Ce2O2Bi (I4/mmm, powder, ThCr2Si2-type) by measurement -> unit cell a = 4.04 Å, c = 13.75 Å
ThFe2SiC (Cmcm) by measurement -> unit cell a = 3.86 Å
Ce2TeO2 (I4/mmm) by measurement -> unit cell a = 4.08 Å, c = 12.95 Å
Mg2TiO4 (P4122, powder) by measurement -> unit cell a = 5.98 Å, c = 8.42 Å
SrMnSn (P4/nmm) by measurement -> unit cell a = 4.65 Å, c = 7.74 Å, 27.9 Å³ per atom
Na2Nb4O11 (C2/c) by measurement -> unit cell 12.0 Å³ per atom
Er (P63/mmc) by measurement -> unit cell a = 3.56 Å
C2HO2N2Cl (P212121, 100 K) by measurement -> unit cell a = 6.99 Å, b = 8.48 Å, c = 13.86 Å, 12.8 Å³ per atom
Fe4CuNiO8 (Fd-3m) by measurement -> unit cell a = 8.36 Å
GeSe (Pnma, powder, 295 K) by measurement -> unit cell a = 10.84 Å, b = 3.84 Å, c = 4.4 Å
NdIr5 (P6/mmm) by measurement -> unit cell a = 5.32 Å, c = 4.33 Å, 17.7 Å³ per atom
Zr0.504Ti0.496 (P6/mmm) by measurement -> unit cell a = 4.84 Å, c = 3 Å
Ti0.95Nb0.05C0.5N0.5 (Fm-3m) by measurement -> unit cell a = 4.29 Å
Cs2NaYF6 (Fm-3m) by measurement -> unit cell a = 9.06 Å
C5H5O (P-1, 100 K) by measurement -> unit cell 9.6 Å³ per atom
C2H6O6 (P21/c, powder, 298 K) by measurement -> unit cell b = 3.61 Å
K3CoC6N6 (P21/c, 293 K) by measurement -> unit cell 18.1 Å³ per atom
BaSbClO2 (Cmcm) by measurement -> unit cell a = 5.85 Å, b = 12.79 Å, c = 5.51 Å
C4H4O2 (P-1, 118 K) by measurement -> unit cell a = 5.02 Å, b = 6.93 Å, c = 7.08 Å
Ca2NiWO6 (P21/c) by measurement -> unit cell 11.5 Å³ per atom
CoNb4Se8 (P63/mmc, 2x2 ordered Co-intercalated 2H-NbSe2, 200 K) by measurement -> unit cell a = 6.91 Å, c = 12.33 Å
SrAg5 (P6/mmm) by measurement -> unit cell a = 5.67 Å, c = 4.62 Å, 21.5 Å³ per atom
K7P6H2NO22 (P1) by measurement -> unit cell 14.7 Å³ per atom
NdN (Fm-3m, powder) by measurement -> unit cell a = 5.13 Å
Hf0.93Y0.07O1.965 (Pca21, doped, polar orthorhombic) by measurement -> unit cell b = 5.08 Å, c = 5.08 Å
La3Ge3Cl2 (C2/m) by measurement -> unit cell 25.8 Å³ per atom
La3BC2Br2 (Pnma) by measurement -> unit cell a = 15.32 Å, b = 3.97 Å, c = 11.57 Å, 22.0 Å³ per atom
H12PbC4N2Cl4 (P21/c, 298 K) by measurement -> unit cell 12.5 Å³ per atom
AgOsF6 (Ia-3) by measurement -> unit cell a = 9.73 Å
SnH7C2I3N2 (P21, 293 K) by measurement -> unit cell 18.7 Å³ per atom
Ba2HoB2ClO6 (P21/m) by measurement -> unit cell 16.0 Å³ per atom
CsLa2Ag3Te5 (Cmcm, 295 K) by measurement -> unit cell a = 4.66 Å, b = 16.21 Å, c = 19 Å